| Compound | Eg (eV) |
|---|---|
| YN | 1.5 |
| UN | 0 |
| C18H42Bi2I9N3 | 2.02 |
| SrSi6N8 | 3.6 |
| NdHfO2N | 3.4 |
| SrSiN2 | 4.2 |